The band gap in YMnO₃ amounts to 1.28 eV. With a band gap of about 2.4 eV, Y6Si2.5S14 is a semiconductor. Consider Y₄AlSiNO₈, which has a band gap of 4.56 eV. With a band gap of 1.36 eV, Ba₂YInTe₅ is a semiconductor. SrY₂S₄ exhibits a band gap of 3.1 eV. YCu₂ has a band gap of 0 eV. It is a metal.